NbSn2
Band gap: 0 eV

Sr5Nb4O15
Band gap: 4.04 eV